| Compound | Band gap (eV) |
|---|---|
| Pd2ZrAl | 0 |
| Y3Pd | 0 |
| Bi2Pd | 0 |
| LaPd3 | 0 |
| palladium phosphide sulfide (PdPS) | 1.4 |
| Bi2Pd(SeO3)4 | 2.06 |
| Pd16S7 | 0 |
| CePd2In | 0 |
| TmSbPd | 0.09 |
| UPdSn | 0 |